Another example is lithium bismuthate, with a band gap of approximately 1.63 eV. Ferric niobate (FeNbO₄) (E_g = 2.05 eV) is a semiconductor. Niobium(II) oxide (NbO) has no band gap: it is a metal. Ba₂Mg(BO₂)₆ is an insulator. Its band gap is around 6.97 eV.